Another example is NaH₄C₃N₃O₄, with a bandgap of 5.06 eV.

Consider CsCdBr₃, which has a bandgap of about 4.1 eV.